With a band gap of 3.6 eV, Na₂Zn₂S₃ is a wide-gap material. NaInS1.5Se0.5's band gap is approximately 2.89 eV. The band gap in sodium beta-alumina amounts to around 6.0 eV. Na₂Ga₂GeS₆ and sodium niobium oxide have band gaps of 3.29 and 3.4 eV, respectively. NaBi₃O₄Cl₂ has a wider band gap (3.04 eV) than Na₆ZnSe₄ (3.0 eV). How wide is the band gap in Na₂ZnSnS₄? It's 3.1 eV. The accepted value for the band gap of NaHfCuS₃ is about 1.5 eV. It takes 6.16 eV to lift an electron across the band gap of Cs2NaY0.997Ce0.003Br6.